Consider La3AsS5Br2, which has a gap of 2.83 eV.

The accepted value for the gap of Cu2Ga2.4ZnS5.6 is 2.3 eV.

What is the gap of tungsten(IV) sulfide (WS2)? It is 1.35 eV.

How wide is the gap in Li2MnSn3S8? It's around 1.28 eV.

The gap in AgBi(PS3)2 amounts to around 1.7 eV.

NaBa4Ge3S10Cl (Eg = 3.49 eV) is a wide-gap material.

Eg(KInSn2S6) = 2.17 eV.

Going from lead monosulfide to platinum(IV) sulfide (PtS2), the gap rises from 0.41 eV to 0.95 eV.

Eg(EuZrS3) = 1.09 eV.